Laboratory data

Measurements on H4C3N (Pna21, 100 K) yield a unit cell of a = 6.564 Å, b = 7.123 Å, c = 12.489 Å, 9.12 Å³ per atom. By experiment, one obtains for Nd (P63/mmc) a unit cell of a = 3.657 Å, c = 5.902 Å, 34.18 Å³ per atom. By experiment, one obtains for NiI2 (R-3m, film, 1 layer, 2 K) a unit cell of a = 3.88 Å. Measurements on SrCo0.4Ni1.6As2 (I4/mmm) yield a unit cell of a = 4.115 Å, c = 10.522 Å. By experiment, one obtains for FeCoSi2 (P213) a unit cell of a = 4.463 Å. By experiment, one obtains for Ag2H12PtC4N4O8 (P21/c, 120 K) a unit cell of 10.39 Å³ per atom. Measurements on Ta2PdS6 (C2/m) yield a unit cell of b = 3.27 Å. By experiment, one obtains for B10H14S (P212121, 150 K) a unit cell of a = 7.15 Å, b = 10.726 Å, c = 12.758 Å, 9.78 Å³ per atom. By experiment, one obtains for SrMn2As2 (P-3m1) a unit cell of a = 4.306 Å, c = 7.315 Å. By experiment, one obtains for MnPSe3 (R-3) a unit cell of a = 6.38 Å. By experiment, one obtains for BaRh2Ge4S6 (Pbca, powder) a unit cell of a = 5.947 Å, b = 5.889 Å, c = 29.178 Å. By experiment, one obtains for MnCu2GeS4 (Pmn21, polycrystal) a unit cell of a = 7.616 Å, b = 6.513 Å, c = 6.23 Å. By experiment, one obtains for Cd(BH4)2 (P42nm, powder) a unit cell of a = 5.64 Å, c = 6.33 Å. By experiment, one obtains for KCu3P3O8F6 (C2/c, 120 K) a unit cell of 12.78 Å³ per atom. By experiment, one obtains for Mg2Si (Fm-3m) a unit cell of a = 6.347 Å. Measurements on Fe3C (Pnma, polycrystal) yield a unit cell of a = 5.092 Å, b = 6.751 Å, c = 4.514 Å. By experiment, one obtains for Nb3Sn (Pm-3n, powder, 300 K) a unit cell of a = 5.295 Å. By experiment, one obtains for Hf0.5Zr0.5C0.82 (Fm-3m) a unit cell of a = 4.665 Å. Measurements on NaClO3 (P213) yield a unit cell of a = 6.57 Å, 14.18 Å³ per atom. Measurements on H3C2SN3O (P-1, 296 K) yield a unit cell of 11.48 Å³ per atom. By experiment, one obtains for Bi6Te7 (P-3m1) a unit cell of c = 78.2 Å. Measurements on Ag4GeO4 (P-1) yield a unit cell of 14.52 Å³ per atom. Measurements on Th2CuP3O12 (C2/c) yield a unit cell of 13.72 Å³ per atom. By experiment, one obtains for Gd2GeBr2 (P-3m1) a unit cell of a = 4.167 Å, c = 9.817 Å. Measurements on LaNi4Al (P6/mmm) yield a unit cell of a = 5.055 Å, c = 4.064 Å. By experiment, one obtains for Na3Fe2Mo3O12 (C2/c, 293 K) a unit cell of 14.40 Å³ per atom. Measurements on LaC2 (I4/mmm) yield a unit cell of a = 3.934 Å, c = 6.572 Å. By experiment, one obtains for NaAl5FeP4H10O24 (C2/c) a unit cell of 8.84 Å³ per atom. Measurements on In6Se7 (P21/m) yield a unit cell of b = 4.064 Å. By experiment, one obtains for SrMo6S8 (R-3) a unit cell of a = 9.2 Å, c = 11.565 Å, 18.84 Å³ per atom. Measurements on V2Ni3O8 (Cmce) yield a unit cell of a = 5.936 Å, b = 11.42 Å, c = 8.24 Å, 10.74 Å³ per atom. By experiment, one obtains for C8H14CoO12 (P-1, 298 K) a unit cell of 9.14 Å³ per atom.